| Crystal | E_g (eV) |
|---|---|
| CoGeY | 0 |
| Tl₂GeS₃ | 2.3 |
| Cs₄GeP₄S₁₂ | 3.1 |
| Si0.068Ge0.916Sn0.016 | 0.71 |
| Ag₂SrGeS₄ | 1.73 |
| LaPt₂Ge₂ | 0 |